The bandgap of iron monostannide (FeSn) is 0 eV, as it is metallic.

FeAsSe possesses a bandgap of approximately 0.6 eV.

Going from Al2(FeSi)3 to CaFeSeO (Pnma), the bandgap rises from 0.18 eV to 1.83 eV.